| compound | unit cell, experimental |
|---|---|
| La0.67Sr0.33MnO3 (R-3c, ceramic, rhombohedral perovskite, hexagonal setting, 300 K) | a = 5.486 Å, c = 13.345 Å |
| Cs2SnSe3 (C2/m) | a = 14.634 Å, b = 7.472 Å |
| Ba2NiUO6 (Fm-3m) | a = 8.336 Å |
| Ag2Hg7P8Br6 (C2/m, 173 K) | 24.31 Å³ per atom |
| Na5DyW4O16 (I41/a, 300 K) | a = 11.456 Å, c = 11.357 Å, 14.33 Å³ per atom |
| FeCuS2 (I-42d) | a = 5.289 Å, c = 10.423 Å, 18.22 Å³ per atom |
| La2Ti3ZnO10 (I4/mmm) | a = 3.813 Å, c = 27.513 Å |
| K2LaP2S7 (P21/c, 169 K) | 25.58 Å³ per atom |
| NaC (I41/acd) | a = 6.743 Å, c = 12.674 Å, 18.01 Å³ per atom |
| Na2MnH8S2O12 (P21/c, 293 K) | 10.22 Å³ per atom |
| KV3O8 (P21/m, powder) | a = 4.974 Å, b = 8.379 Å, c = 7.636 Å |
| CeFeAsO (P4/nmm, powder, 293 K) | a = 4.006 Å, c = 8.629 Å |
| Fe7Pd3 (Fm-3m) | a = 3.755 Å |
| C4H7NS2IBr (Cc, 293 K) | 14.56 Å³ per atom |
| Zr6Fe23 (Fm-3m) | a = 11.69 Å, 13.77 Å³ per atom |
| Eu2Ir2O7 (Fd-3m, powder, 295 K) | a = 10.314 Å |
| GaMo4Se8 (F-43m, 100 K) | a = 10.161 Å, 20.17 Å³ per atom |
| CrBr3 (R-3, powder, rhombohedral layered, hexagonal setting, 300 K) | a = 6.27 Å, c = 18.269 Å |
| Ni0.908Cu0.092Al0.998 (Pm-3m) | a = 2.889 Å |
| Y0.75Ca0.25MnO3 (Pnma, 295 K) | a = 5.627 Å, b = 7.448 Å, c = 5.291 Å |
| Rb2NaYF6 (Fm-3m) | a = 8.895 Å, 17.59 Å³ per atom |
| Cu3NbS4 (P-43m, powder) | a = 5.501 Å |
| V0.3Cr1.7S3 (R-3, 295 K) | a = 5.927 Å, c = 16.733 Å |
| Mg2Tb3Sb3O14 (R-3m, powder, tripod kagome, rhombohedral pyrochlore derivative, hexagonal setting, 300 K) | a = 7.332 Å, c = 17.318 Å |